The band gap is 0 eV for IrTi, 0 eV for Nb0.1Ti0.9, 3.82 eV for SrLa4Ti4O15 and 3.1 eV for Bi12TiO20.